BaCdGeSe₄
Band gap: 1.77 eV

Ba₂InO₃F
Band gap: 4.28 eV

BaZr0.92Fe0.08O3
Band gap: 3.2 eV

Ba₃Sc₂Cu₂Se₂O₅
Band gap: 3.09 eV